Values from experiment

Measurements on C7H5Br (P21/c, 293 K) yield a unit cell of 11.83 Å³ per atom.
Measurements on NaGa3Te5 (R32) yield a unit cell of a = 14.58 Å, c = 17.761 Å, 30.28 Å³ per atom.
Measurements on PrMnO3 (Pnma, ceramic, orthorhombic perovskite, Pnma setting, 300 K) yield a unit cell of a = 5.785 Å, b = 7.594 Å, c = 5.449 Å.
Measurements on Zn0.7Cu0.3Fe2O4 (Fd-3m) yield a unit cell of a = 8.42 Å.
By experiment, one obtains for Ba(FeSb3)4 (Im-3, powder, 3 K) a unit cell of a = 9.18 Å.
Measurements on C7H6F6IN (P-1, 90 K) yield a unit cell of 12.08 Å³ per atom.
By experiment, one obtains for LaPtSi (I41md, polycrystal) a unit cell of a = 4.25 Å, c = 14.525 Å.
Measurements on CeVGe3 (P63/mmc, powder) yield a unit cell of a = 6.216 Å, c = 5.665 Å.